The bandgap in Mg3Al2Si3O12 amounts to about 8.7 eV.

SmPt2Si2 is a metallic conductor, and has no bandgap.

Chromium monosilicide has a bandgap of 0 eV. It is a metal.

Consider Pb0.88Ge0.12Se, which has a bandgap of about 0.28 eV.